Measured properties

## GaSe (P-6m2, film, layered hexagonal, diffuse reflectance)
Experimental results
smallest direct gap: 2.0 eV

## BaTeO3 (P21/c, powder, diffuse reflectance)
Experimental results
smallest direct gap: 4.3 eV

## PbGa2S4 (Fddd, optical absorption, 300 K)
Experimental results
smallest direct gap: 2.9 eV

## SrZn2P2 (P-3m1, film, photoluminescence)
Experimental results
smallest direct gap: 1.8 eV